Measured properties

Q: What unit cell has been measured for C18H12N6O4Zn (C2, 293 K)?
A: 10.78 Å³ per atom.

Q: What unit cell has been measured for Rb2CoBr4 (Pnma, 200 K)?
A: a = 9.691 Å, b = 7.63 Å, c = 13.278 Å, 35.06 Å³ per atom.

Q: What unit cell has been measured for Si (Fd-3m, diamond, 300 K)?
A: a = 3.842 Å.

Q: What unit cell has been measured for Cu2ZnSnSe4 (I-4, powder)?
A: a = 5.692 Å, c = 11.344 Å.

Q: What unit cell has been measured for Zr2Ni0.1Fe0.9 (I4/mcm)?
A: a = 6.391 Å, c = 5.563 Å.

Q: What unit cell has been measured for SrCd2P2 (P-3m1, powder)?
A: c = 7.269 Å.

Q: What unit cell has been measured for Zr(FeGe)6 (P6/mmm, powder, 2 K)?
A: a = 5.041 Å, c = 8.027 Å.

Q: What unit cell has been measured for NaGaTe2 (I4/mcm)?
A: a = 8.22 Å.

Q: What unit cell has been measured for PdPb0.94O2 (Imma, 295 K)?
A: c = 4.651 Å.

Task: give the experimental result for Cu0.6Zn0.4SeO3 (Pnma, 295 K).
Answer: unit cell a = 5.917 Å, b = 7.495 Å, c = 5.189 Å

Q: What unit cell has been measured for SmRhIn2 (Cmcm, polycrystal)?
A: a = 4.381 Å.

Task: give the experimental result for Cu2Sn0.7Co0.3S3 (I-42m, tetragonal).
Answer: unit cell a = 5.396 Å, c = 10.827 Å

Task: give the experimental result for Sr2LiOsO6 (I4/m, powder, 90 K).
Answer: unit cell a = 5.497 Å, c = 8.003 Å

Q: What unit cell has been measured for LuZn (Pm-3m)?
A: a = 3.491 Å, 21.27 Å³ per atom.

Task: give the experimental result for H3CO3 (P21/c, 100 K).
Answer: unit cell 8.74 Å³ per atom

Task: give the experimental result for Ti0.96Zr0.106Al0.934 (P4/mmm).
Answer: unit cell c = 4.087 Å

Task: give the experimental result for MgWO4 (P2/c).
Answer: unit cell a = 4.689 Å, b = 5.675 Å, c = 4.929 Å

Q: What unit cell has been measured for HBr (Cmc21)?
A: a = 6.12 Å, b = 5.44 Å, c = 5.614 Å, 23.36 Å³ per atom.

Task: give the experimental result for K2Ag4Pt3N12O24 (P21/c).
Answer: unit cell 14.24 Å³ per atom

Task: give the experimental result for Mn2Cu3H24O12F12 (P-1).
Answer: unit cell 8.80 Å³ per atom

Task: give the experimental result for C7H10O5 (P21, 100 K).
Answer: unit cell 9.03 Å³ per atom

Task: give the experimental result for NaC4O2N11H6 (C2/c, 296 K).
Answer: unit cell 10.73 Å³ per atom

Task: give the experimental result for HfRu (Pm-3m).
Answer: unit cell a = 3.225 Å, 16.77 Å³ per atom

Task: give the experimental result for C6H11N2PSe4 (P-1, 293 K).
Answer: unit cell 13.50 Å³ per atom